LaRu4Sb12 is metallic, so its bandgap is 0 eV.

Pb5Sb8S17 is a semiconductor whose bandgap is about 1.5 eV.

The bandgap in Cs3Bi1.6Sb0.4Br9 amounts to approximately 2.52 eV.

Sb2Os is characterized by a bandgap of 0.2 eV.